ZnSc2Se4 is a semiconductor with a band gap of about 1.35 eV.

ScTlS2's band gap is 1.51 eV.

Ir2Sc has a band gap of 0 eV. It is a metal.

AgScO2 is a wide-gap material whose band gap is 3.8 eV.

ScCu is a metal (Eg = 0 eV).

ScRh2 is a metal, with no band gap.

Ba2ScTaO6 (Eg = 4.66 eV) is a wide-gap material.

Rh4Sc5Si10 is a metallic conductor, and has no band gap.

For ScAlAu2, the band gap is zero.

Sr4Sc2O6Ni2P2 is a metallic conductor, and has no band gap.